The band gap of molybdenum monocarbide (MoC) is 0 eV, as it is metallic. Sr2ZnMoO6 is a semiconductor whose band gap is 2.7 eV. Sr2MoO4 has a band gap of 0 eV. It is a metal. MoC0.5B0.5 has a band gap of 0 eV. It is a metal. Ni2Mo3O8 is known to have a band gap of 1.7 eV. What is the band gap of molybdenum diboride (MoB2)? It has none, as it is a metal. SFMO has a band gap of 0 eV. It is a metal. What is the band gap of NbMo6S8? It has none, as it is a metal. The band gap in NiMoO4 (C2/m) amounts to about 2.2 eV. InSbMoO6 has a band gap of around 2.9 eV.